{"formula": "Ni (Fm-3m, the mean lifetime after electron irradiation, at room temperature, on a foil, for Ni)", "source": "lab-measured", "positron lifetime in a vacancy [ps]": 174}